Band gap
- FePS: 0.25 eV
- ZnBaOS: 3.9 eV
- RuS1.95: 1.36 eV
- HfS0.8Se1.2: 1.54 eV
- PtS: 0.64 eV
- Cu2Ga2.4ZnS5.6: 2.3 eV